{"formula": "Te2Ir (Pa-3, powder): Volume per IrTe2 formula unit in the monoclinic C2/m polymorph at ambient conditions. It is larger than the 66.52 A^3 of pyrite-type IrTe2, so the change from pyrite to C2/m expands the crystal", "source": "measured", "value [A^3 per formula unit]": 70.58}
{"formula": "PbO (Pbcm, powder): Volume per formula unit of tetragonal P4/nmm PbO (litharge). Pbcm PbO (massicot) has 153.8 A^3 per cell of four formula units, so the volume grows by about 3% on going from Pbcm to P4/nmm", "source": "measured", "value [A^3 per formula unit]": 39.7}